Measured properties

| composition | unit cell, experimental |
|---|---|
| Co2Mo3N (P4132) | a = 6.67 Å, 12.3 Å³ per atom |